Some typical values of the gap are 6.1 eV for lithium iodide (LiI), 1.0 eV for niobium pentaiodide (NbI₅), 0.38 eV for bismuth tellurium iodide, 2.7 eV for mercury(II) bromide iodide (HgIBr), 3.94 eV for gallium iodate (Ga(IO₃)₃), 4.9 eV for cesium sodium indium chloride, 0.57 eV for In₃GaAs₄, 2.3 eV for Al1.04In0.96P2, 0 eV for CePd₂In and 1.92 eV for silver indium oxide (AgInO₂).